Band gap
- CeFe4P12: 0.13 eV
- CeTmS3: 1.3 eV